composition, source, unit cell
CSNF5 (Pnma), experimental, "a = 9.494 Å, b = 5.848 Å, c = 8.391 Å, 14.56 Å³ per atom"
"LaCuTeS (P21/c, 153 K)", experimental, 23.46 Å³ per atom
"KRb2InF6 (I4/m, 270 K)", experimental, "a = 6.421 Å, c = 9.101 Å, 18.76 Å³ per atom"
LaSi3Ir (I4mm), experimental, "a = 4.278 Å, c = 9.83 Å, 17.99 Å³ per atom"
Cu2CoSnS4 (P63mc), experimental, "a = 3.809 Å, c = 6.281 Å"
K2TaAgS4 (Fddd), experimental, "a = 5.929 Å, b = 13.197 Å, c = 22.645 Å, 27.69 Å³ per atom"
"LiPPbO4 (Pna21, 296 K)", experimental, "a = 8.027 Å, b = 18.689 Å, c = 4.965 Å, 13.30 Å³ per atom"
Zn0.24Cd0.76S (P63mc), experimental, "a = 4.052 Å, c = 6.615 Å"
"Ba3Fe2O5Cu2S2 (I4/mmm, powder, 295 K)", experimental, "a = 3.999 Å, c = 27.687 Å"
"C9H7NO4 (P21, 130 K)", experimental, 9.94 Å³ per atom
"BaCrO3 (P63/mmc, 4-layer polytype, powder, 295 K)", experimental, "a = 5.666 Å, c = 9.412 Å"
Ga2CoNi (Pm-3m), experimental, a = 2.872 Å